Y2Co17 is a metal, with no band gap.

IrSiY is metallic, so its band gap is 0 eV.

Ge5Ir3Y2 is a metal (E_g = 0 eV).

With a band gap of around 4.0 eV, Y3Si5N9O is a wide-gap material.

KY(WO4)2 has a 4.3 eV band gap.

Another example is YP, with a band gap of 1.0 eV.